Ce4Se3O4 has a wider band gap (1.69 eV) than GeS0.79Se0.21 (1.49 eV).